Measured properties

TlCl (Pm-3m) by measurement -> unit cell a = 3.901 Å, 29.68 Å³ per atom
Cs8Ta6O19 (I4/m) by measurement -> unit cell a = 9.858 Å, c = 14.033 Å, 20.67 Å³ per atom